| formula | unit cell, experimental |
|---|---|
| Cr7Se8 (C2/m) | b = 7.374 Å |
| Bi2S3 (Pnma) | a = 11.269 Å, b = 3.972 Å, c = 11.129 Å, 24.91 Å³ per atom |
| K6H6S6N2O23 (C2/c) | 14.07 Å³ per atom |
| K2TeBr1.8I4.2 (P21/c) | a = 7.84 Å, b = 7.99 Å, c = 13.66 Å |